Measured properties

Pd (Fm-3m, 293 K): Young's modulus along <110> at 20 C of a single crystal of Pd alloyed with 50% Au (weight or atomic basis not stated in the abstract). This is the alloy's modulus itself, not a change from pure Pd | measured | value 11.8 10^5 kgf/cm2